BiB₂O₄F possesses a band gap of 4.43 eV.

AgPbBiTe₃ is a narrow-gap material with a band gap of around 0.28 eV.

Another example is BiMnVO₅, with a band gap of 1.8 eV.

LiBi₄Nb₃O₁₄ is a semiconductor with a band gap of 3.0 eV.

Bi₂O₃ (α) and Bi₁₂SnO₂₀ have band gaps of 2.85 and 2.86 eV, respectively.